Reported measurements

Q: What saturation moment per atom has been measured for CrNb3S6 (P6322, hexagonal Nb3CoS6 type, 2 K)?
A: 0.32 μB.

Task: give the experimental result for FeCo2Al (Fm-3m, polycrystal, 4.2 K).
Answer: saturation moment per atom 1.35 μB

Q: What saturation moment per atom has been measured for Nb3CrS6 (P6322)?
A: 0.27 μB.

Q: What saturation moment per atom has been measured for MnGe0.6 (P63/mcm, film, 45 nm, 2.5 K)?
A: 1.625 μB.

Task: give the experimental result for FeCo2Al (Fm-3m).
Answer: saturation moment per atom 1.317 μB

Task: give the experimental result for DyFe2Ge2 (I4/mmm, along c, 2 K).
Answer: saturation moment per atom 2.04 μB

Q: What saturation moment per atom has been measured for LiVCuO4 (Imma, along c, 1.3 K)?
A: 0.1643 μB.

Task: give the experimental result for V0.1Cr0.9S1.5 (R-3, 5 K).
Answer: saturation moment per atom 0.1 μB